Silicon dioxide (SiO₂) is an insulator with a band gap of 9.0 eV.

The conduction band of Al₂(FeSi)₃ lies around 0.18 eV above its valence band.

Iron disilicide (FeSi₂) is a semiconductor. Its band gap is 0.85 eV.

Pentaniobium trisilicide (Nb₅Si₃) is metallic, so its band gap is 0 eV.